As measured, Gd2SiO5 (P21/c) is found to have an elastic constant C25 of 33.3 GPa.
As measured, CsP(HO2)2 (P21/m) is found to have an elastic constant C25 of 8.4 GPa.